Calcium lanthanum sulfide (CaLa2S4) is a semiconductor whose band gap is 2.7 eV. CaPd2Bi2 is a metallic conductor, and has no band gap. For Ca2CdAs2, E_g = 1.0 eV. Calcium diantimonide (CaSb2) has a band gap of 0 eV. It is a metal. The accepted value for the band gap of Ca0.98Mg0.02TiO3 is 3.44 eV. Consider Ca2Si5N8, which has a band gap of around 4.96 eV. For calcium fluoride, E_g = 12.0 eV. Tricalcium dinitride is characterized by a band gap of 1.55 eV. The valence and conduction bands of calcium metatantalate are separated by 4.0 eV. With a band gap of about 7.0 eV, calcium oxide is an insulator.